The band gap of Ge0.969Ga0.026Mo0.005O2 is approximately 4.6 eV.

The band gap of MoIr is 0 eV, as it is metallic.

The band gap of Mo0.91W0.09Te2 is 0.98 eV.

What is the band gap of Ga₂Mo₂C? It has none, as it is a metal.